Table 6. Band gap of some solids
Material	$E_g$ (eV)
Co(SbO3)2	1.82
mercury(II) sulfate (HgSO4)	4.13